Laboratory data

Experiments find that CeTe2O6 (P21/c) has a unit cell of 15.12 Å³ per atom.
Experiments find that LiNi0.8Fe0.2PO4 (Pnma, olivine, orthorhombic, Pnma setting, 10 K) has a unit cell of a = 10.057 Å, b = 5.881 Å, c = 4.672 Å.